The bandgap is 2.08 eV for MnAs3H4S6N, 1.86 eV for SrLaCuS3, 2.23 eV for GeSnS3, 2.43 eV for K2Ag2Sn2S6, 1.2 eV for Cu2S (chalcocite) and 2.44 eV for Cs2SnS14.